Gap
- K0.8Ti1.73Li0.27O4: 3.79 eV
- Sr2Sb2S3O2: 2.44 eV
- La4Se3O4: 1.89 eV
- Bi2FeCrO6: 1.5 eV
- Hg2Ta2O7: 1.8 eV
- DyOBr: 5.41 eV
- Li2La2Ti3O10: 3.64 eV
- LaMg0.6667Ta0.3333O3: 4.6 eV
- Zn0.51Ga0.49N0.49O0.51: 2.65 eV
- CuB2O4: 4.0 eV